Bandgap
- Sb0.4Bi0.6SeI: 1.34 eV
- RbSb: 0.88 eV
- Co(SbO3)2: 1.82 eV
- Cs4MnSb2Cl12: 2.98 eV
- Ba2InSbSe5: 1.92 eV
- antimony sulfobromide: 2.22 eV
- Ca2GdSbO6: 4.7 eV
- Tl7Sb2: 0 eV
- KSb: 0.9 eV
- antimony triiodide (SbI3): 2.3 eV